It takes 1.05 eV to lift an electron across the bandgap of Cd4HgTe5. The bandgap in CsCdCeSe3 amounts to about 2.4 eV. Cu3Cd2In3S8 is characterized by a bandgap of approximately 1.43 eV. Cd(InTe2)2 is known to have a bandgap of approximately 1.15 eV. The valence and conduction bands of CsCa2Nb3O10 are separated by 3.65 eV. Consider Ca3WO6, which has a bandgap of 3.6 eV.